Table 5. Bandgap of some solids
Material	Eg (eV)
KHfCuSe3	1.3
KBiSe2 (alloy)	0.84
KCa2Nb3O10	3.5
KZn2BO3Br2	5.93
KPAuSe3	1.93
KPbBiSe3	0.58
KCuCe2S6	1.8
KBiP2S6	2.3
KP15	1.8
K2EuGeSe5	1.84